Ge10Ir4Lu5 has a band gap of 0 eV. It is a metal. Co2Ge has a band gap of 0 eV. It is a metal. ZnGa2GeN4 is a wide-gap material. Its band gap is 3.02 eV. The accepted value for the band gap of MnCu2GeSe4 is 1.48 eV. What is the band gap of Ta5Ge3? It has none, as it is a metal. What is the band gap of Si0.046Ge0.945Sn0.009? It is approximately 0.7 eV. GeTe has a 0.7 eV band gap. With a band gap of around 3.44 eV, CaMnGe2O6 is a wide-gap material. GeSe2 is characterized by a band gap of 2.5 eV. BeGeN2 has a 4.9 eV band gap.